Table 4. Forbidden gap of some solids
Material	$E_g$ (eV)
Hf3Fe(CuS4)2	0.22
BaHf0.176Zr0.824S3	1.88
HfRh	0
HfRe2	0
hafnium triselenide (HfSe3)	1.02
strontium hafnate (SrHfO3)	6.1
HfRuP	0
hafnium	0
BaHfN2	2.17
hafnium digermanide (HfGe2)	0